Experimental results

Q: What electron affinity has been measured for BiSI (Pnma, film)?
A: 4.3 eV.

Task: give the experimental result for SnS (Pnma, film, (100) face, layered SnS).
Answer: electron affinity 3.52 eV

Q: What electron affinity has been measured for SrTiO3 (Pm-3m, perovskite)?
A: 4.1 eV.

Q: What electron affinity has been measured for EuO (Fm-3m, rocksalt)?
A: 1.7 eV.